Ba₂MgMoO₆ ($E_g$ = 2.7 eV) is a semiconductor. La₃Ir₃O₁₁ and Bi0.6Dy0.4VO4 have band gaps of 0.06 and 2.62 eV, respectively. Ba₃Sc₂Cu₂S₂O₅ has a 3.27 eV band gap.